Table 4. Band gap of some solids
Material	Eg (eV)
Fe2O3	2.2
PbFe2Te4	0.55
Cs2NaFeCl6	2.07
Fe0.17ZrSe2	0.43
Co0.6Zn0.4Fe2O4	1.32
GeFe2O4	2.3